What is the band gap of copper(I) bromide (CuBr)? It is 2.99 eV. For Bi2BrIO2, E_g = 1.86 eV. Another example is bismuth telluride bromide (BiTeBr), with a band gap of 0.62 eV. CsPbBr1.8Cl1.2 exhibits a band gap of approximately 2.53 eV. The band gap of Pb4SeBr6 is approximately 1.6 eV. The accepted value for the band gap of RbSn2Br5 is 3.08 eV.